composition	net moment (experimental) [μB per formula unit]
Co (Fm-3m, extrapolated to 0 K, by extrapolation from cubic alloys)	1.75
MnCoP (Pnma, from the magnetisation)	3.03